Laboratory data

[lab-measured] Mo (Im-3m, roughly, at 293 K, by positron annihilation, on an electron-irradiated sample, for Mo): positron lifetime in a vacancy = 190 ps